RbOs₂O₆ has no band gap: it is a metal. For rubidium hydride (RbH), the band gap is 4.91 eV.